CePdAl3 is metallic, so its band gap is 0 eV. CePt2Si2 is a metal (Eg = 0 eV). CeMgZn2 is a metal (Eg = 0 eV). CeCuAl3 has a band gap of 0 eV. It is a metal. CsCdCeSe3 is a semiconductor whose band gap is around 2.4 eV. The band gap of CeCo12B6 is 0 eV, as it is metallic.